Ba3Y4O9 (E_g = 5.59 eV) is an insulator. YV2Al20 has no gap: it is a metal. Y2Mo4O15 is a wide-gap material. Its gap is 3.5 eV. YMo6Se8 has a gap of 0 eV. It is a metal.